Table 7. Band gap of some solids
Material	E_g (eV)
CF0.5	2.2
C2CoTh	0
C24H66N6O3Bi3I17	1.59
V6C5	0
B4C	2.09
C16H22Cl6F2N2Sn	4.24